Band gap
- PrZnAsO: 1.9 eV
- gallium(III) arsenide (GaAs): 1.42 eV
- platinum diarsenide: 0.5 eV
- AgAsSe2: 0.9 eV
- KFe2As2: 0 eV
- AsHfOs: 0 eV